Table 9. Bandgap of some solids
Material	$E_g$ (eV)
Cs3Bi1.2Sb0.8Br9	2.47
TlBr	2.68
CsSn0.66Ge0.34Br3	1.9
Cs₃Bi₂I₆Br₃	2.05
BiI0.3Br0.7	0.2
Cs₂TiBr₂I₄	1.04